Ba3In2O5Cu2S1.5Se0.5
Bandgap: 1.65 eV

Cu2ZnSn0.5Si0.5S4
Bandgap: 1.7 eV